Zn0.11Cd0.89Se
Gap: 1.82 eV

ZnSe0.91Te0.09
Gap: 2.42 eV

BaSrZnWO6
Gap: 3.5 eV

CsYbZnS3
Gap: 2.61 eV

Sr2ZnCu2(SO)2
Gap: 2.7 eV

Cd0.9716Zn0.0284Te
Gap: 1.53 eV

Li2ZnSiS4
Gap: 3.9 eV

Ag0.25Zn0.75
Gap: 0 eV

Ag2ZnGeS4
Gap: 2.5 eV

ZrZn2
Gap: 0 eV